[measured] TlInSe2 (I4/mcm): unit cell = a = 8.07 Å, c = 6.85 Å, 27.9 Å³ per atom
[measured] La2NiO3F2 (Cccm, powder, orthorhombic distorted Ruddlesden-Popper n=1, Cccm setting): unit cell = a = 12.84 Å
[measured] YbCoGa5 (P4/mmm, HoCoGa5-type tetragonal): unit cell = a = 4.19 Å, c = 6.73 Å
[measured] NdP5O14 (P21/c, 220 K): unit cell = 12.8 Å³ per atom
[measured] La0.5Y0.5Ni5 (P6/mmm): unit cell = a = 4.93 Å
[measured] Cu2ZnGeS4 (I-4): unit cell = a = 5.34 Å, c = 10.51 Å
[measured] Zn4B6SO12 (I-43m, 140 K): unit cell = a = 7.63 Å, 9.7 Å³ per atom
[measured] CeCd3P3 (P63/mmc, powder, hexagonal ScAl3C3-type): unit cell = a = 4.28 Å, c = 21 Å
[measured] NbS2Cl2 (C2/m): unit cell = 21.7 Å³ per atom
[measured] Zn0.8411Fe0.1589S (P63mc): unit cell = a = 3.83 Å, c = 6.27 Å
[measured] CaSiO3 (C2/c): unit cell = a = 11.82 Å, b = 6.85 Å, c = 10.52 Å
[measured] Tb2Be2SiO7 (P-421m, powder, 295 K): unit cell = a = 7.34 Å
[measured] Y2Hf2O7 (Fm-3m, 303 K): unit cell = a = 5.19 Å
[measured] CdRh2O4 (Fd-3m, powder): unit cell = a = 8.72 Å
[measured] WS2 (P63/mmc, monolayer, single layer, 300 K): unit cell = a = 3.16 Å
[measured] Pr2MgTiO6 (Pnma, ceramic, orthorhombic perovskite, Mg/Ti disordered, Pnma setting, 300 K): unit cell = a = 5.57 Å, b = 7.79 Å, c = 5.49 Å